The accepted value for the band gap of Ag₂PbGeS₄ is about 1.68 eV.

For Tl₄PbSe₃, $E_g$ = 0.34 eV.